With a forbidden gap of 2.9 eV, InSbMoO6 is a semiconductor. Rb3Na(MoO4)2 is a wide-gap material. Its forbidden gap is 4.84 eV. What is the forbidden gap of Bi2Mo0.94W0.06O6? It is approximately 2.56 eV. What is the forbidden gap of molybdenum diselenide? It is about 1.1 eV. The accepted value for the forbidden gap of lithium cesium molybdate is around 4.2 eV. The conduction band of Sr2CaMoO6 lies around 2.7 eV above its valence band. Trimolybdenum phosphide (Mo3P) is a metallic conductor, and has no forbidden gap. Zinc molybdenum oxide is known to have a forbidden gap of 3.22 eV. Rb2Ba(MoO4)2 possesses a forbidden gap of approximately 4.4 eV. Molybdenum digermanide is a metallic conductor, and has no forbidden gap.